## GaN (P63mc, wurtzite, 303 K)
Experimental results
elastic constant C13: 92 GPa

## BaTiO3 (P4mm)
Experimental results
elastic constant C13: 152 GPa

## Sr2RuO4 (I4/mmm, 300 K)
Experimental results
elastic constant C13: 71 GPa

## GeO2 (P3221)
Experimental results
elastic constant C13: 32 GPa

## CaMg(CO3)2 (R-3)
Experimental results
elastic constant C13: 57 GPa